Some typical values of the band gap are 2.1 eV for BaPrCuS3 and 0.7 eV for NaSn0.5Mn0.5S2.